Cs3Cu2I5 exhibits a gap of approximately 3.8 eV. Cu1.10Ga1.09Ge0.91S4 possesses a gap of about 2.49 eV. Going from CuInS0.8Se1.2 to Cu2CdGeS3.2Se0.8, the gap rises from 1.09 eV to 1.88 eV. How wide is the gap in CuNb3O8? It's approximately 1.3 eV. Cu0.9Ni0.1 is a metal (Eg = 0 eV).